| Crystal | Eg (eV) |
|---|---|
| Ti₃GeC₂ | 0 |
| KTiNbO₅ | 3.6 |
| TiO₂ (rutile) | 3.0 |
| RbTiPO₅ | 3.35 |
| TiSe₂ | 0.08 |
| Ti0.995Cu0.005O2 | 3.17 |